Zn3P2 has a 1.5 eV gap. Take the gap of Cu2.03Zn1.04Ge0.66Si0.31Se4 to be approximately 1.47 eV. What is the gap of LaZn? It has none, as it is a metal. Zn5In2S8 is a semiconductor whose gap is about 2.84 eV. With a gap of around 1.51 eV, LiZnAs is a semiconductor. Take the gap of ZnCaOS to be 3.7 eV. How wide is the gap in ZnDy2S4? It's 3.1 eV. What is the gap of SrZnSnS4? It is about 2.83 eV. The gap in Ag2ZnSiS4 amounts to 3.28 eV. Co0.6Zn0.4Fe2O4 exhibits a gap of 1.32 eV.